Band gap
- CeAl3: 0 eV
- CeRu4P12: 0.08 eV
- Ce2S3: 2.0 eV
- CeMg2: 0 eV
- CeSbSe2O: 0.6 eV
- Ce5Rh4: 0 eV